$E_g$(ZnCd₂Se₃) = 1.99 eV.

Zn0.76Ga0.24N0.24O0.76 ($E_g$ = 2.83 eV) is a semiconductor.

MgZn₂ is metallic, so its gap is 0 eV.

BaZnGeSe₄ exhibits a gap of about 2.46 eV.

The conduction band of Zn0.9Mn0.1Ga2Se4 lies 2.34 eV above its valence band.

RbZnAgS₂ ($E_g$ = 2.05 eV) is a semiconductor.